Values from experiment

[experimental] Cs2PbCl6 (Fm-3m): unit cell = a = 10.416 Å, 31.39 Å³ per atom